Some typical values of the band-gap energy are 2.4 eV for MgZn3Te4, 1.64 eV for ZnCd4Te5, 1.78 eV for Cu1.95Zn1.00Ge0.37Si0.64Se4, 3.0 eV for K2Zn3Se4, 0.93 eV for zinc arsenide, 1.57 eV for Cd0.9Zn0.1Te, 1.99 eV for Zn0.33Cd0.67Se, 3.9 eV for K2ZnS2, 2.14 eV for SrZnSnSe4 and 2.66 eV for Zn0.97Cd0.03Se.